For Al2Mg3, the gap is zero.

The gap of lithium aluminide (LiAl) is 0 eV, as it is metallic.

URu2Al10 has a gap of 0 eV. It is a metal.

Ta4AlC3 is a metal, with no gap.

AgAlGeSe4 (Eg = 2.02 eV) is a semiconductor.

For lithium aluminum selenide (LiAlSe2), the gap is 3.6 eV.